It takes approximately 6.97 eV to lift an electron across the forbidden gap of Ba2Mg(BO2)6.

BaMg3SiN4's forbidden gap is 4.0 eV.